Reported measurements

compound, source, electron mass [m_e]
"SiC (F-43m, transverse, 45 K)", measured, 0.247
"InP (P63mc, nanostructure, in the basal plane)", measured, 0.093
"BiTeCl (P63mc, in the basal plane)", measured, 0.191
"HgTe (F-43m, film, 100 K)", measured, 0.03
CuBr (F-43m), measured, 0.21
"AlAs (F-43m, longitudinal)", measured, 1.1
"Cd0.22Hg0.78Te (F-43m, 4.2 K)", measured, 0.0089
CdIn2S4 (Fd-3m), measured, 0.19
"Cu2O (Pn-3m, cuprite, 1.2 K)", measured, 1
"P (Cmce, orthorhombic black phosphorus, along a)", measured, 1
"BiTeBr (P3m1, in the basal plane)", measured, 0.16